Lanthanum(III) sulfide has a 2.8 eV band gap. The accepted value for the band gap of silver sulphate (Ag2SO4) is 3.86 eV.